Some typical values of the bandgap are 3.72 eV for NdVO4 (zircon), 3.85 eV for Mg3(VO4)2, 3.8 eV for neodymium gallate and 3.9 eV for Ca2.5Sr0.5Ti2O7.